Reported measurements

When YbB6 (Pm-3m, transverse, 30 K) is measured, the electron mass is 0.1 m_e. When TiO2 (I41/amd, in the basal plane) is measured, the electron mass is 0.7 m_e. Researchers measured InGaP2 (F-43m) and found that its electron mass is 0.092 m_e. Researchers measured CoSb2.996Te0.004 (Im-3, 295 K) and found that its electron mass is 1.6 m_e. Researchers measured CuIn5S8 (Fd-3m) and found that its electron mass is 0.2 m_e. Researchers measured GaAs (F-43m, film, zinc blende, 4.2 K) and found that its electron mass is 0.068 m_e.